Fe3H16C4Se4N4 (C2/c, 90 K) | measured | unit cell 10.92 Å³ per atom
NaTbP4O12 (P21/c, 296 K) | measured | unit cell 12.68 Å³ per atom
C9H10N2S (P-1, 293 K) | measured | unit cell 9.84 Å³ per atom
Sn4As3 (R-3m) | measured | unit cell a = 4.087 Å, c = 36.045 Å